Ti0.995Cu0.005O2
Bandgap: 3.17 eV

TiRh3
Bandgap: 0 eV